Measured properties

| compound | value [1e-6 per bar], measured |
|---|---|
| GaS (P63/mmc): Relative pressure coefficient (1/ν)(dν/dP) of the 23 cm-1 E2g rigid-layer shear Raman mode of bulk GaS under hydrostatic pressure (not biaxial strain); positive means stiffening on compression | 22 |